{"formula": "CaSO4 (C222)", "source": "experimental", "unit cell": "a = 6.972 Å, b = 12.078 Å, c = 6.304 Å, 14.75 Å³ per atom"}
{"formula": "FeCr2S4 (Fd-3m, powder, 180 K)", "source": "experimental", "unit cell": "a = 9.989 Å"}
{"formula": "Te4P2O13 (P21/c)", "source": "experimental", "unit cell": "13.76 Å³ per atom"}
{"formula": "Ti4.944Si2.736Al0.32 (P63/mcm)", "source": "experimental", "unit cell": "a = 7.478 Å, c = 5.161 Å"}
{"formula": "EuSm2S4 (I-43d)", "source": "experimental", "unit cell": "a = 8.545 Å"}
{"formula": "FeGa3 (P42/mnm, powder, tetragonal FeGa3 type)", "source": "experimental", "unit cell": "a = 6.263 Å, c = 6.555 Å"}
{"formula": "CsNa2H3S3O12 (P213)", "source": "experimental", "unit cell": "a = 10.568 Å, 14.05 Å³ per atom"}
{"formula": "Tl4HgI6 (P4nc)", "source": "experimental", "unit cell": "a = 9.416 Å, c = 9.237 Å, 37.23 Å³ per atom"}